Reported measurements

When MgSb2(H4O3)6 (P3, at 589 nm, along c) is measured, the refractive index is 1.569.
Researchers measured CaZn(SiO3)2 (C2/c, powder, at 589 nm, middle principal value) and found that its refractive index is 1.72.
When CdS (P63mc, at 1400 nm, in the basal plane, 295 K) is measured, the refractive index is 2.304.
When CdSe (P63mc, at 4000 nm, in the basal plane) is measured, the refractive index is 2.4491.
Researchers measured KTa0.65Nb0.35O3 (Pm-3m, at 1539 nm) and found that its refractive index is 2.1855.
When CaI2O6 (P21/c, at 589 nm, least principal value) is measured, the refractive index is 1.792.
When Na3MnPCO7 (P21/m, at 589 nm, middle principal value) is measured, the refractive index is 1.563.
When Hg2Br2 (I4/mmm, at 10600 nm, along c) is measured, the refractive index is 2.7.